Barium zirconium sulfide (BaZrS3) has a band gap of about 1.81 eV.

BaAl2B2O7 is an insulator with a band gap of 6.19 eV.